Bandgap
- Cu₂Sn₃S₇: 0.93 eV
- Cu₂I₂Se₆: 1.95 eV
- CuAlGeSe₄: 2.25 eV
- YbCu₂Ge₂: 0 eV
- MgCu₂O₃: 1.0 eV
- CuGaSnSe₄: 1.42 eV
- Rb₃Cu₈S₆: 0 eV
- CuTe₂: 0 eV
- BaPrCuS₃: 2.1 eV
- KHfCuSe₃: 1.3 eV